| Compound | Eg (eV) |
|---|---|
| SrMnGe2O6 | 3.39 |
| SrY2O4 | 6.1 |
| Sr2ZnCu2(SeO)2 | 2.16 |
| SrFe4Sb12 | 0 |
| BaSr2Sc2Cu2S2O5 | 3.21 |
| SrMg3SiN4 | 3.9 |